Values from experiment

[measured] AlNi (Pm-3m): Slope da/dx of the cubic lattice constant of B2 NiAl with the Ti atomic fraction x (of all atoms), for Ti replacing Al rather than Ni, from one measured alloy with 2.5 at.% Ti (Ni-47.5Al-2.5Ti); positive means the lattice expands: value = 0.0364 nm per unit atomic fraction of Ti